Ba0.999Eu0.001ClI has a 6.26 eV bandgap. What is the bandgap of Berthollet's salt? It is 8.0 eV. Cesium europium trichloride has a 2.91 eV bandgap. Take the bandgap of gadolinium sesquichloride to be about 0.85 eV. The bandgap in copper monochloride (CuCl) amounts to around 3.4 eV. What is the bandgap of CsPb2Cl5? It is approximately 4.27 eV.